GaAs (F-43m, film): Frequency of the GaAs-like longitudinal optical (LO) zone-centre phonon in Al0.12Ga0.88As, i.e. GaAs with 12% of Ga replaced by Al (the frequency itself, not a shift) | measured | value 291 cm-1
NiO (R-3m, film): Hardening (positive means a higher frequency) of the in-plane TO phonon of NiO at room temperature, from 377.5 to 409.6 cm-1, as biaxial strain in the cubic (001) plane goes from 0.48% tensile to 0.36% compressive. The strain is not along [111] | measured | value 32 cm-1
ScVO4 (I41/amd, powder): Energy of the photoluminescence excitation edge of ScVO4 with 2% of the Sc replaced by Bi, at room temperature. It lies below the 29800 cm-1 quoted for the fundamental excitation of undoped ScVO4, and is assigned to a Bi3+ 1S0-3P1 transition beside an oxygen vacancy rather than to the host band gap | measured | value 26040 cm-1
MoSe2 (P63/mmc, nanostructure, 4 layers, 4 K): Shift of the A1g Raman mode at 4 K, Cl-doped minus undoped (negative = softer), in 3-5 layer MoSe2 implanted with 1e14 Cl/cm2 and annealed; attributed to coupling with the donated electrons | measured | value -2.31 cm-1
Ga2O3 (R-3c, film): Frequency of the lower A2u infrared TO phonon of corundum Ga2O3 with 7% of Ga replaced by Al; up from 271.5 cm-1 with no Al | measured | value 274.9 cm-1
CaF2 (Fm-3m): Magnitude of the cubic crystal-field parameter Dq (one tenth of the e to t2 splitting of the 3d levels) of eight-coordinated Co2+ on a Ca site in CaF2, from its absorption spectrum | measured | value 340 cm-1
Ga2O3 (R-3c): Frequency of the upper A2u infrared TO phonon with all Ga of corundum Ga2O3 replaced by Al (sapphire); up from 545.0 cm-1 with no Al | measured | value 582.7 cm-1
MoWS4 (P-6m2, film, 7 layers): Fall (redshift, +/-0.3) of the WS2-like out-of-plane A1g Raman mode in a 6-8 layer Mo0.6W0.4S2 film on going from Mo and W segregated into heterostructure-like layers (ALD supercycle of 24 cycles) to randomly mixed (supercycle of 2), at fixed composition. Positive means lower in the random alloy | measured | value 2 cm-1
TaTe4 (P4/mcc, 295 K): Approximate frequency of the additional Nb-like high-frequency Eg Raman mode in mixed Ta1-xNbxTe4 (intermediate x, seen for x above 0.2) at room temperature; two-mode behaviour: it stays pinned near the NbTe4 value, above the Ta-like mode (174.6 cm-1 in TaTe4), and grows in intensity with x | measured | value 213 cm-1
CdTe (F-43m): Frequency of the local vibrational mode of an isolated O atom replacing Te in CdTe, with all four Cd neighbours present (tetrahedral site, dilute limit) | measured | value 349.79 cm-1
CdTe (F-43m): Frequency of the triply degenerate local vibrational mode of S on the Te site in CdTe: the dilute limit (x -> 0) to which the CdS-like LO and TO phonons of the two-mode alloy CdTe1-xSx converge. It is an absolute frequency, not a shift, and lies above the CdTe LO phonon (172 cm-1) | measured | value 259 cm-1
S (R-3, 295 K): Raman frequency of the Eg ring-bending mode of rhombohedral S6 compressed to 7.9 GPa at room temperature (203 cm-1 at ambient pressure) | measured | value 215.9 cm-1
TePb (Fm-3m): Frequency of the local vibrational mode of S substituting for Te in PbTe (2 to 5% of Te sites), lying above the host's optical band | measured | value 151 cm-1
Cl2 (Cmce): Raman frequency of the Ag lattice (librational) phonon of solid chlorine compressed to 42 GPa; approximate absolute frequency, not a shift | measured | value 310 cm-1
ZrGeO4 (I41/a): Position of a new Raman band that appears in ZrGeO4 with 10-15% Ti substituted on the Ge site and is absent from the undoped crystal | measured | value 640.1 cm-1
Sc (P63/mmc): Frequency of the Raman-active E2g (zone-centre transverse optical) phonon of hcp Sc at a pressure of 18.8 GPa, approximate; it rises under compression from 139 cm-1 at ambient pressure | measured | value 150 cm-1
Mg2As2O7 (C2/m, powder): Frequency of the infrared band that appears when 10% of the As in Mg2As2O7 is replaced by P, tentatively assigned to the symmetric As-O-As bridge stretch made active by the loss of average inversion symmetry (absent in pure Mg2As2O7) | measured | value 623 cm-1
SiO2 (P3121): Frequency of the GeO2-like high-frequency A1 Raman line of alpha-quartz with 93.3% of Si replaced by Ge, at room temperature; the same as in pure GeO2, against 1081.3 cm-1 for the corresponding line of pure SiO2 | measured | value 879.2 cm-1
ZnGeN2 (Pna21, film): Position (not a shift) of the highest of three broad Raman peaks of ZnGeN2 with about 30% of Ge replaced by Sn; the breadth is attributed to cation-site disorder | measured | value 760 cm-1
SrTiO3 (Pm-3m): Wavenumber of the Ti-H-Ti stretching local mode of a hydride ion on an oxygen site in SrTiO3, assignment checked by H/D exchange; hydride content dilute (below 1H NMR detection) and not quantified | measured | value 1308 cm-1
NiO (R-3m, film, 15 K): Frequency at about 15 K of the lower TO phonon of NiO (polarised along the antiferromagnetic [111] axis) under 0.36% biaxial compressive strain in the cubic (001) plane; a relaxed film gives 392.8 cm-1 | measured | value 406 cm-1
TePb (Fm-3m, polycrystal, 295 K): Frequency of the additional Pb-S-like transverse optical mode at room temperature in PbTe with 8% of the Te replaced by S (two-mode behaviour) | measured | value 155 cm-1
MgTa2O6 (P42/mnm, powder, 295 K): Linewidth (FWHM) of the 704 cm-1 A1g Ta-O stretching Raman mode in MgTa2O6 with oxygen vacancies (blackened by annealing in argon at 1773 K for 10 h; vacancy amount not measured), broadened from 18 cm-1 in the as-grown, air-grown crystal | measured | value 22 cm-1
Al2NiO4 (Fd-3m, nanostructure): Frequency of the Raman F2g mode assigned to tetrahedral metal-oxygen vibration, with all the Ni of NiAl2O4 replaced by Co; down from 549 cm-1 in NiAl2O4 | measured | value 516 cm-1
Al2O3 (R-3c, film): Frequency of the upper infrared-active A2u transverse optical phonon (polarized along c) with 82% of Al replaced by Ga (down from 582.41 cm-1 in pure sapphire) | measured | value 552 cm-1
BaLiF3 (Pm-3m, 12 K): Centre of the Co2+ d-d emission band from 4T2(F) down to 4T1(F) at 12 K, in BaLiF3 with 0.44 mol% Co presumed on the Li site | measured | value 6670 cm-1
GaSb (F-43m, film, 295 K): Room-temperature wavenumber of the Bi-induced Raman peak assigned to the Ga-Bi vibration (unresolved LO+TO) in GaSb1-xBix with x = 0.058 to 0.106; the peak is absent in pure GaSb | measured | value 185 cm-1
S (R-3, polycrystal, 295 K): Raman frequency of the A1g libration of rhombohedral S6 compressed to 20.0 GPa at room temperature (120 cm-1 at ambient pressure in earlier work) | measured | value 202.7 cm-1
TiS3 (P21/m): Frequency of the Raman B4g mode of TiS3 with 20% of Ti replaced by Zr, the lowest in the Ti1-xZrxS3 series (the highest is 245 cm-1, in ZrS3) | measured | value 230 cm-1
Nb3Br8 (R-3m, nanostructure, 2 layers): Downshift of the A1g Raman mode of Nb3Br8 at 269.68 cm-1 on thinning from bulk to a bilayer (269.01 cm-1), at room temperature (bulk minus bilayer; positive means softer in the bilayer) | measured | value 0.67 cm-1
ZnCu2GeSe4 (I-42m, film): Raman frequency of a second mode ascribed to mixed S-Se vibration in Cu2ZnGeSe4, a shoulder with 27% of the Se replaced by S that grows as the S fraction rises to about 50% | measured | value 241 cm-1
SiO2 (P3121): Frequency of the highest alloy-induced Si-O-Ge bridge Raman line in alpha-quartz with 98.2% of Si replaced by Ge, at room temperature. The line is absent from pure SiO2 and GeO2, and moves down slightly as Ge increases | measured | value 1022.6 cm-1